Some typical values of the band gap are 1.55 eV for Cd0.9432Zn0.0568Te, 6.26 eV for RbZn2BO3Cl2, 3.9 eV for La2TiZnO6, 2.1 eV for ZnCdSe2, 3.9 eV for ZnBaOS and 1.54 eV for Cd0.9482Zn0.0518Te.